What is the band gap of Nb5Se4? It has none, as it is a metal. Nb3Pb has no band gap: it is a metal. $E_g$(Ba0.4Sr0.6Nb2O6) = 3.35 eV. FeNbO4 exhibits a band gap of approximately 2.05 eV. Sr2FeNbO6 is a semiconductor. Its band gap is approximately 2.06 eV. What is the band gap of CuNb2O6? It is 1.9 eV.